Values from experiment

composition, source, Poisson's ratio
"CoCu2SnSSe3 (I-42m, 97% dense, 295 K)", lab-measured, 0.3
Cu (Fm-3m), lab-measured, 0.346
ZrN (Fm-3m), lab-measured, 0.26
MoSi2 (I4/mmm), lab-measured, 0.15